It takes approximately 0.9 eV to lift an electron across the band gap of CuSnCrS₄.

The valence and conduction bands of Pb3.0SBr2.6I1.5 are separated by about 2.33 eV.